Ir₃Si₅ is a semiconductor whose energy gap is around 1.2 eV.

Ir₂Ga₉ has an energy gap of 0 eV. It is a metal.

Pr₃IrO₇ ($E_g$ = 0.5 eV) is a semiconductor.

IrSn₂ is metallic, so its energy gap is 0 eV.

Iridium diphosphide ($E_g$ = 1.1 eV) is a semiconductor.

For calcium iridate, the energy gap is 0.34 eV.

IrMo₃ is metallic, so its energy gap is 0 eV.

Ba₈Al₂IrO₁₄ is characterized by an energy gap of approximately 0.7 eV.

For ZrIrSb, the energy gap is approximately 1.9 eV.

For CuIr₂S₄, the energy gap is 0.15 eV.